Measured properties

compound, source, refractive index
"Li3PO4 (Pmn21, at 589 nm, least principal value)", lab-measured, 1.55
"CaO2H2 (P-3m1, at 589 nm, along c)", lab-measured, 1.547
"MgWO4 (P2/c, at 1064 nm, greatest principal value)", lab-measured, 2.167
ZnSiAs2 (I-42d), lab-measured, 3.1